Table 9. Band-gap energy of some solids
Material	$E_g$ (eV)
Pb0.88Ge0.12Se	0.28
Pb9Sb22S42	1.48
TlPbI3	2.3
Pb2As2S5	1.64